| Crystal | Band gap (eV) |
|---|---|
| Li2SnTeO6 | 4.0 |
| tin monosulfide | 1.08 |
| Sr2SnS3F2 | 3.06 |
| stannous telluride (SnTe) | 0.18 |
| Sn4Se3S | 0.94 |
| Tl4SnSe4 | 1.5 |
| Zr3Sn | 0 |
| SnS0.83Se1.17 | 1.53 |
| Na4SnSe4 | 2.17 |
| Cs2SnI0.43Cl5.57 | 3.32 |